Bandgap
- AgInS2 (chalcopyrite): 1.9 eV
- CsAgCdS2: 2.42 eV
- Ag2HgSnS4: 1.38 eV
- CsAgPSe3: 2.55 eV
- AgYSiS4: 3.18 eV
- CdAg2(PS3)2: 2.49 eV
- elemental silver: 0 eV
- Ag8GeS6: 1.39 eV
- Cs2AgTlBr6: 0.95 eV
- AgRhO2: 1.7 eV